| Material | $E_g$ (eV) |
|---|---|
| LuRh4B4 | 0 |
| ZnLu2S4 | 3.7 |